USbTe is a metal, with no bandgap. The valence and conduction bands of Na2CuSbS3 are separated by 1.8 eV.